For RbSn2Br5, Eg = 3.08 eV.

Tetracesium lead hexabromide is a wide-gap material with a band gap of about 3.9 eV.